| Crystal | $E_g$ (eV) |
|---|---|
| bismuth(I) bromide | 0.22 |
| Bi1.1Sb0.9Te2S | 0.36 |
| C8H22N2OBi2I8 | 1.91 |
| CuBiS2 | 1.65 |
| Zr3Bi | 0 |
| bismuth disulfide (BiS2) | 1.1 |